- LiGd(PO3)4 (C2/c, powder, monoclinic polyphosphate, I2/a setting, 300 K): unit cell (lab-measured) a = 9.635 Å, b = 7.035 Å, c = 13.191 Å
- K3H5Pd (P4/mbm): unit cell (lab-measured) a = 7.432 Å, c = 5.811 Å, 17.83 Å³ per atom
- HC3F2 (P21/c, 173 K): unit cell (lab-measured) 11.81 Å³ per atom
- ZrGeO4 (I41/a): unit cell (lab-measured) a = 4.866 Å, c = 10.55 Å, 10.41 Å³ per atom
- CeCo9Si4 (I4/mcm, 295 K): unit cell (lab-measured) c = 11.521 Å
- C9H8NO2 (P-1, 293 K): unit cell (lab-measured) 9.92 Å³ per atom
- ThPt2B2C (I4/mmm, polycrystal): unit cell (lab-measured) a = 3.83 Å, c = 10.86 Å
- CsGa2P5O16 (Pc): unit cell (lab-measured) 13.57 Å³ per atom
- RbZn4As3 (P4/mmm, 200 K): unit cell (lab-measured) a = 4.171 Å, c = 10.355 Å, 22.52 Å³ per atom
- PbO2 (Pbcn): unit cell (lab-measured) a = 4.947 Å, b = 5.951 Å, c = 5.497 Å, 13.49 Å³ per atom
- Zr2Co0.063Ni0.937 (I4/mcm, 303 K): unit cell (lab-measured) a = 6.491 Å, c = 5.261 Å
- Li0.062Ni0.938O (Fm-3m): unit cell (lab-measured) a = 4.17 Å